It takes 4.31 eV to lift an electron across the gap of Sr2ZnGe2O7. For Y6Ge2.5S14, the gap is 1.71 eV. Chromium germanium carbide has a gap of 0 eV. It is a metal. It takes 2.23 eV to lift an electron across the gap of RbBiGeS4. Na2In2GeS6 is a wide-gap material. Its gap is 3.17 eV. The accepted value for the gap of Tl4GeSe4 is 1.6 eV.